What is the band gap of Y₅Si₃? It has none, as it is a metal.

For YFe₂SiC, the band gap is zero.

The accepted value for the band gap of yttrium oxide sulfide (Y₂O₂S) is 4.7 eV.

The band gap of yttrium diboride is 0 eV, as it is metallic.

It takes approximately 3.8 eV to lift an electron across the band gap of CsYSiS₄.

Rh₂Y₃ has a band gap of 0 eV. It is a metal.

YV₂Al₂₀ is a metal (Eg = 0 eV).

Y₃Ni is metallic, so its band gap is 0 eV.

Take the band gap of xenon to be approximately 9.3 eV.

What is the band gap of magnesium wolframate? It is 4.06 eV.